Some typical values of the band gap are 1.5 eV for Pb9Sb8S21, 1.82 eV for KSb5S8, 1.84 eV for SbSeBr, 1.8 eV for InSb2S4Cl, 2.78 eV for Ba2Sb2O2S3 and 0.17 eV for InSb.